The band gap is 2.95 eV in Sr2ScO3CuSe, against 2.2 eV in RbSmGeSe4. RbPbPSe4 exhibits a band gap of 2.07 eV. Take the band gap of copper selenophosphate to be 1.35 eV. TlMo6Se8 is a metallic conductor, and has no band gap. The band gap of NaH3(SeO3)2 is 4.95 eV.